The forbidden gap is 1.35 eV for Li2NiSn3S8, 0 eV for UNiGa, 0 eV for Ni2Si and 3.71 eV for Sr2NiTeO6.